Energy gap
- KSr₄B₃O₉: 3.91 eV
- KP₁₅: 1.8 eV
- KY(WO₄)₂: 4.3 eV
- K₆CdTe₄: 2.51 eV
- KTaN₂: 2.5 eV
- K₂Fe₄O₇: 1.44 eV
- KPb₂Cl₅: 4.79 eV
- Kr: 11.61 eV
- La0.75Y0.25: 0 eV
- La₃Ir₃O₁₁: 0.06 eV